Table 5. Gap of some solids
Material	$E_g$ (eV)
Ga0.90In0.10Se	1.92
CsPbPSe₄	2.08
AgAsSe₂	0.9
CsInSe₂	2.81